Values from experiment

Task: give the experimental result for Cr2CoAl (I-4m2, inverse tetragonal Heusler (XA-derived)).
Answer: magnetic order ferrimagnetic

Q: What magnetic order has been measured for MnAl2O4 (Fd-3m, spinel)?
A: antiferromagnetic.

Q: What magnetic order has been measured for GdCdPd (P-62m, at 4.2 K, by magnetisation measurements)?
A: ferromagnetic.

Task: give the experimental result for NdTe (Fm-3m, in an fcc type-II pattern, at 4.2 K, by neutron diffraction).
Answer: magnetic order antiferromagnetic

Task: give the experimental result for TlFe3H6S2O14 (R-3m, k = (0, 0, 3/2)).
Answer: magnetic order antiferromagnetic

Q: What magnetic order has been measured for CuErIn (P-62m, by magnetic susceptibility, at low temperature)?
A: antiferromagnetic.

Task: give the experimental result for TiClO (Pmmn, a spin-Peierls singlet state, dimerised below 66 K, by magnetic susceptibility, on coaligned single crystals).
Answer: magnetic order none

Task: give the experimental result for NpMn2 (Fd-3m, of the Np moments, by magnetisation and neutron diffraction, at low temperature, for Np).
Answer: magnetic order ferromagnetic

Task: give the experimental result for HoB2 (P6/mmm, at 2 K, by magnetisation, on a single crystal).
Answer: magnetic order ferromagnetic

Q: What magnetic order has been measured for NaYbS2 (R-3m, down to 0.05 K, by muon spin relaxation, on a powder)?
A: none.

Q: What magnetic order has been measured for NdMnSi2 (Cmcm, with Mn moments at 45° to those of Nd, at 2 K, by neutron diffraction, on a powder, for Mn)?
A: ferromagnetic.

Task: give the experimental result for SrCu2O3 (Pmmn, down to 5 K, by magnetic susceptibility, on a polycrystal).
Answer: magnetic order none

Q: What magnetic order has been measured for DyAlGe (Cmcm, down to 1.8 K, by magnetisation and heat capacity, on a single crystal)?
A: antiferromagnetic.

Q: What magnetic order has been measured for Ba3CaRu2O9 (P63/mmc, with the Ru spins paired in nonmagnetic singlet dimers, at 1.6 K, by neutron diffraction, on a polycrystal)?
A: none.

Q: What magnetic order has been measured for Gd2O3 (C2/m, at low temperature)?
A: antiferromagnetic.

Q: What magnetic order has been measured for CuMnO2 (C2/m, of the Mn moments, in a triclinic distortion of the structure, at 1.5 K, by polarised neutron scattering, on a powder, for Mn)?
A: antiferromagnetic.

Q: What magnetic order has been measured for ZrZn2 (Fd-3m, by magnetisation measurements, at low temperature)?
A: ferromagnetic.

Q: What magnetic order has been measured for FeP (Pnma, orthorhombic MnP-type)?
A: antiferromagnetic.

Q: What magnetic order has been measured for GdPt (Pnma, at 2 K, by magnetisation and heat capacity, on a composite that is mostly GdPtIn)?
A: ferromagnetic.

Task: give the experimental result for UCoGa (P-62m, hexagonal ZrNiAl-type).
Answer: magnetic order ferromagnetic

Task: give the experimental result for Pr2NiO4 (Cmce, of the Ni moments, at 155 K, by neutron diffraction, on a powder, for Ni).
Answer: magnetic order antiferromagnetic

Task: give the experimental result for UCo2 (Fd-3m).
Answer: magnetic order none

Q: What magnetic order has been measured for Tm(FeGe)2 (I4/mmm, of the Tm moments, down to 0.4 K, by heat capacity, on a single crystal, for Tm)?
A: none.

Q: What magnetic order has been measured for CeFeGe3 (I4mm)?
A: none.